{"formula": "CrAgSe2 (R3m, powder, 1.5 K): Ordered moment per Cr atom at 1.5 K in zero field, in the antiferromagnetic ground state (long-wavelength cycloids in the ab plane, Cr planes stacked antiferromagnetically along c)", "source": "experimental", "value [muB]": 2.58}
{"formula": "MgO (Fm-3m): Paramagnetic (Curie-Weiss) effective moment per Cu ion replacing Mg in rock-salt Mg1-xCuxO, x up to 0.20, with a Weiss temperature near zero. It is not an ordered or saturation moment: spin-1/2 Cu2+ (one unpaired electron) would give 1.73 muB on this scale", "source": "experimental", "value [muB]": 1.9}
{"formula": "Al(FeB)2 (Cmmm, powder, 8 K): Ferromagnetic component along a of the ordered moment per Fe/Mn site at base temperature, with Mn on 19% of the Fe sites; 1.30 muB without Mn", "source": "experimental", "value [muB]": 1.07}
{"formula": "YVO3 (Pnma, 10 K): Ordered moment per V atom of YVO3 in the G-type antiferromagnetic ground state at 10 K, directed along the Pbnm c axis", "source": "experimental", "value [muB]": 1.72}
{"formula": "FePd3 (Pm-3m): Induced magnetic moment on one Pd atom, parallel to Fe, of Pd3Fe in the chemically disordered fcc phase (A1, Fm-3m); the L12-ordered (Pm-3m) phase has 0.420 muB in the same table", "source": "experimental", "value [muB]": 0.345}
{"formula": "CeB6 (Pm-3m, powder, 1.4 K): Antiferromagnetically ordered moment per rare-earth site (average over Ce and Nd) at about 1.4 K in Ce0.8Nd0.2B6, with 20% of Ce replaced by Nd, assuming a double-k structure with equal moments", "source": "experimental", "value [muB]": 0.77}
{"formula": "La2Fe2S2O3 (I4/mmm, powder, 1.8 K): Ordered moment per Fe atom at 1.8 K in the antiferromagnetic state, fitted with the non-collinear 2k structure (k = (1/2,0,1/2) and (0,1/2,1/2), moments in the plane along the Fe-O bonds)", "source": "experimental", "value [muB]": 3.3}
{"formula": "Sr2CoClO3 (P4/nmm, powder, 3 K): Ordered moment per Co atom at 3 K in the collinear antiferromagnetic state, k = (1/2, 1/2, 0), with neighbouring Co spins antiparallel within each CoO2 plane and lying in that plane (high-spin Co3+)", "source": "experimental", "value [muB]": 2.82}
{"formula": "CoB (Pnma, 4.2 K): Ferromagnetic moment (approximate) carried by a Co atom that has three or more Mn neighbours in ferromagnetic Co1-xMnxB alloys, from hyperfine fields at 4.2 K", "source": "experimental", "value [muB]": 0.2}
{"formula": "FeSe (Cmme): Ordered moment per Fe atom in the pressure-induced stripe antiferromagnetic state at 2.21 GPa, 3-20 K (no magnetic order at ambient pressure)", "source": "experimental", "value [muB]": 0.19}
{"formula": "Fe (Im-3m, polycrystal): Local magnetic moment on a substitutional Cr atom in bcc Fe, at the low-Cr end of a series spanning 3 to 15 at.% Cr, by neutron diffuse scattering; negative means antiparallel to the Fe moments", "source": "experimental", "value [muB]": -1.14}
{"formula": "Cr2NiO4 (Fd-3m, powder, 2 K): Mean ordered moment per tetrahedral-site (Ni/Cu) atom at 2 K, antiparallel to the net Cr moment, with 30% of the Ni replaced by Cu, against 1.83(9) muB in undoped NiCr2O4 (spinel orthorhombically distorted at 2 K)", "source": "experimental", "value [muB]": 1.82}
{"formula": "Co (P63/mmc, film, 10 K): Spin moment induced per Pd atom (±20%) at 10 K, magnetized along the film normal, in a close-packed Co/Pd multilayer with 4 planes of Co and 8 of Pd per period", "source": "experimental", "value [muB]": 0.25}
{"formula": "CrPS4 (C2/m, powder, 3 K): Ordered moment per Cr atom at 3 K in the A-type antiferromagnetic state (ferromagnetic (001) layers alternating in sign along c, moments mainly along c)", "source": "experimental", "value [muB]": 2.8}
{"formula": "Co4N (Pm-3m, film, 10 nm, 100 K): Site-averaged total (spin plus orbital) moment per Fe atom in Co3FeN (one Co in four replaced by Fe, spread over corner and face-centre sites) at 100 K, parallel to the Co moments", "source": "experimental", "value [muB]": 2.17}
{"formula": "MnCo2Ge (Fm-3m, polycrystal, 110 K): Spin moment of a Ti atom in Co2MnGe with Ti in place of 80% of the Mn, at 110 K (negative means antiparallel to the Co and Mn moments; uncertainty 0.05 muB)", "source": "experimental", "value [muB]": -0.04}
{"formula": "CrSb (P63/mmc, 25 K): Ordered moment of one Cr atom at 25 K in the A-type antiferromagnetic state (spins along c, alternating in sign from one Cr plane to the next); uncertainty 0.4 muB", "source": "experimental", "value [muB]": 3.2}
{"formula": "GaFe3 (Fm-3m, 290 K): Ordered magnetic moment per Fe atom on the A and C sites (4 Fe and 4 Ga nearest neighbours, two per formula unit) of ferromagnetic D03 Fe3Ga at 290 K, parallel to the moment on the B site", "source": "experimental", "value [muB]": 1.5}
{"formula": "MnGe (P213, powder): Ordered moment per MnGe in the low-spin state below 10 K, constant from about 6 GPa to 10.1 GPa (down from about 1.9 muB at ambient pressure)", "source": "experimental", "value [muB]": 0.6}
{"formula": "CoTa2O6 (P42/mnm, powder, 5 K): average ordered moment per Co atom in the sine-modulated antiferromagnetic state at 5 K, just below the Néel temperature of 6.2 K", "source": "experimental", "value [muB]": 2.3}
{"formula": "GaFe3 (Fm-3m, 290 K): Ordered magnetic moment per Fe atom on the B sublattice (8 Fe nearest neighbours, one per formula unit) of ferromagnetic D03 Fe3Ga at 290 K, parallel to the moments on the A and C sites", "source": "experimental", "value [muB]": 2.18}
{"formula": "CrTe (P63/mmc, 25 K): Orbital moment per Cr atom in ferromagnetic CrTe at 25 K, from XMCD sum rules, uncertainty 0.01 muB", "source": "experimental", "value [muB]": 0.01}
{"formula": "Mn3Pt (Pm-3m): Moment per ordered Mn atom in the collinear antiferromagnetic F phase (doubled cell, one third of the Mn atoms without ordered moment) just above the first-order transition from the triangular phase at about 400 K", "source": "experimental", "value [muB]": 3.3}
{"formula": "FeSe (Cmme): Ordered moment per Fe atom in the pressure-induced stripe antiferromagnetic state at 2.64 GPa (quasi-hydrostatic), 3-20 K (no magnetic order at ambient pressure)", "source": "experimental", "value [muB]": 0.25}
{"formula": "Ta2NiO6 (P42/mnm, powder, 2 K): Ordered moment per Ni atom in the antiferromagnetic ground state of NiTa2O6, propagation vector (1/4, -1/4, 1/2), at 2 K", "source": "experimental", "value [muB]": 1.93}
{"formula": "Ru (P63/mmc, film): Magnetic moment per magnetic Fe atom in hexagonal Fe/Ru superlattices, lying in the plane of the layers; four Fe atomic layers are magnetically inactive, and the Fe slabs couple antiferromagnetically through the Ru", "source": "experimental", "value [muB]": 1.7}
{"formula": "Sr(CoAs)2 (I4/mmm, 2 K): Saturation moment per transition-metal atom at 2 K, extrapolated from high field to zero field, with 30% of Co replaced by Ni, where no magnetic order is found down to 1.8 K", "source": "experimental", "value [muB]": 0.048}
{"formula": "Mn2AlB2 (Cmmm, powder, 3 K): Ferromagnetic component (along a) of the canted ordered moment at 3 K, mean per Mn/Fe atom, with 77.2% of the Mn replaced by Fe", "source": "experimental", "value [muB]": 0.97}
{"formula": "VPO4 (Cmcm, powder, 2 K): Ordered moment per V atom (magnitude, uncertainty 0.1) in the low-temperature commensurate antiferromagnetic state: propagation vector (1/2 0 0), spins antiparallel both within and between the V chains that run along c, moments parallel to b", "source": "experimental", "value [muB]": 0.8}
{"formula": "CuGeO3 (Pmma): Field-saturated moment per formula unit of the Cu spins freed when 0.3% of Ge is replaced by Si (first plateau of M(H) in the otherwise non-magnetic spin-Peierls phase)", "source": "experimental", "value [muB]": 0.0077}
{"formula": "MnCo2Ge (Fm-3m, polycrystal, 110 K): Spin moment of a Ti atom in Co2MnGe with Ti in place of 50% of the Mn, at 110 K (negative means antiparallel to the Co and Mn moments; uncertainty 0.05 muB)", "source": "experimental", "value [muB]": -0.05}
{"formula": "Ba2Y(CuO2)4 (Cmmm): Paramagnetic effective moment from magnetic susceptibility (not an ordered or saturation moment) with Co on 3% of the Cu sites, YBa2(Cu0.97Co0.03)4O8; apparently per Co atom, though the abstract does not state the normalisation", "source": "experimental", "value [muB]": 3.91}